| formula | value [K], measured |
|---|---|
| NaCN (Pmmn, powder): Antiferroelectric ordering temperature of the CN dipoles, Immm to Pmmn, with 4% of the Na in NaCN replaced by K (172 K in pure NaCN) | 156 |
| MnB (Pnma, powder): Curie temperature of FeB-type MnB, where ferromagnetic order (Mn spins parallel) gives way to paramagnetism on heating, from calorimetry | 574 |
| BaYCo2O5 (P4/mmm, powder): Néel temperature of YBaCo2O5: on cooling, the tetragonal paramagnet orders as a G-type antiferromagnet (each Co antiparallel to its six Co neighbours) | 330 |
| AlFeCo2 (Fm-3m): Ferromagnetic Curie temperature of L21 Co2FeAl with 20% of the Fe replaced by Cr: 1041 K, lowered from 1170 K without Cr | 1041 |
| La2CoMnO6 (P21/c, film, 66 nm): Ferromagnetic Curie temperature of a 66 nm thick Co-deficient (La2Co0.8Mn1.2O6) film on SrTiO3(001), the thickest of a series from 2.5 to 66 nm | 223 |
| VO2 (P42/mnm, powder): Temperature of the transition from the rutile phase to the V-V dimerised monoclinic phase with 3% of the V replaced by Nb, lowered from 333.4 K in undoped VO2 | 303 |
| YB6 (Pm-3m): Superconducting ordering temperature (onset) of boron-deficient YB6 of composition YB5.7; it rises with boron deficiency, from 6.6 K at YB5.9 | 7.6 |
| SnTe (Fm-3m): Approximate ferromagnetic Curie temperature of SnTe with 12% of Sn replaced by Mn | 14 |
| MnSi (P213): Helimagnetic ordering temperature of Mn-rich MnSi grown from a Mn(1+x)Si feed with nominal x = 0.04 (stoichiometry near x = 0.015), where Mn-on-Si antisites are inferred to dominate; lowered from 28.9 K in the near-stoichiometric x = 0.01 crystal | 27.1 |
| Cr2CoO4 (Fd-3m, film, 40 nm): Ferrimagnetic ordering temperature of a CoCr2O4 film under 3.1% compressive biaxial strain in the (001) plane (strain -3.1%, tensile positive); lower than the roughly 95 K of unstrained bulk | 81 |
| MnPS3 (C2/m): Néel temperature (antiferromagnetic order) of MnPS3 with 22% of the Mn replaced by Zn, lowered from about 78 K in the undoped crystal | 48.5 |
| BaNi2(AsO4)2 (R-3): Neel temperature (collinear antiferromagnetic order, k = 0) with all As replaced by P, in the isostructural end member BaNi2(PO4)2; unsubstituted BaNi2(AsO4)2 orders antiferromagnetically at 18.65 K in the same study | 24.05 |
| Lu2V2O7 (Fd-3m): Curie temperature, below which the V4+ spins order ferromagnetically (parallel) out of the paramagnetic state | 67.8 |
| Ti (P6/mmm): Superconducting transition temperature of omega-Ti at 54 GPa (approximate), having risen from just above 2 K at 18 GPa | 3.5 |
| EuO (Fm-3m, film, 4 nm): Ferromagnetic Curie temperature of a 4 nm EuO film between Cu and Y layers (bulk EuO: 69 K) | 64 |
| TiO2 (P42/mnm, powder): Upper critical temperature of the miscibility gap in the rutile TiO2-VO2 solid solution, at the critical composition of 34 mol% Ti (66 mol% V). Below it the solid solution unmixes by spinodal decomposition along c into Ti-rich and V-rich lamellae | 830 |